Sc0.83Nb0.17Fe2 (P63/mmc, 300 K) | lab-measured | unit cell a = 4.954 Å, c = 8.097 Å
Dy2Al3Si2 (C2/m, 295 K) | lab-measured | unit cell a = 10.133 Å, b = 4.03 Å, c = 6.587 Å
La5Re3NiO16 (P-1) | lab-measured | unit cell 12.87 Å³ per atom
LuCuS2 (Pnma) | lab-measured | unit cell a = 13.151 Å, b = 3.91 Å, c = 6.242 Å, 20.06 Å³ per atom
Co2HgC8O8 (P21/c, 90 K) | lab-measured | unit cell 16.82 Å³ per atom
Ca2RuO4 (Pbca, powder, 180 K) | lab-measured | unit cell a = 5.394 Å, b = 5.6 Å, c = 11.765 Å
Rb2Zn3GeAs4 (I4/mmm, 173 K) | lab-measured | unit cell a = 4.116 Å, c = 14.662 Å
CsCdAsS3 (P21/c, 296 K) | lab-measured | unit cell 29.41 Å³ per atom
C3H2 (C2/c, 125 K) | lab-measured | unit cell 9.49 Å³ per atom
FeCoSi (Pnma, powder) | lab-measured | unit cell a = 4.942 Å, b = 3.776 Å, c = 7.172 Å
SmCoO3 (Pnma, powder, 300 K) | lab-measured | unit cell a = 5.352 Å, b = 7.503 Å, c = 5.289 Å
LuAuSi (P-6m2) | lab-measured | unit cell c = 7.151 Å